Values from experiment

Measurements on KN3 (I4/mcm, in the basal plane) yield an electronic permittivity of 2.8.
By experiment, one obtains for LiGaO2 (Pna21, along c, by spectroscopic ellipsometry) an electronic permittivity of 3.
Measurements on Hf0.8Y0.2O1.9 (Fm-3m, doped, cubic) yield an electronic permittivity of 4.3.
By experiment, one obtains for Fe2SiO4 (Pnma, along c, 295 K) an electronic permittivity of 3.5.
By experiment, one obtains for LiNbO3 (R3c, ferroelectric rhombohedral, in the basal plane, 75 K) an electronic permittivity of 5.1.
Measurements on SnSe2 (P-3m1, in the basal plane) yield an electronic permittivity of 11.
Measurements on Eu(CdSb)2 (P-3m1, in the basal plane, 10 K) yield an electronic permittivity of 17.
Measurements on Ga2O3 (C2/m, beta (monoclinic), along a) yield an electronic permittivity of 3.5.
Measurements on Ge (Fd-3m) yield an electronic permittivity of 17.
By experiment, one obtains for TeO2 (P41212, alpha, tetragonal paratellurite, along c, 300 K) an electronic permittivity of 5.4.
Measurements on SiO2 (P3121, alpha-quartz, along c) yield an electronic permittivity of 2.3.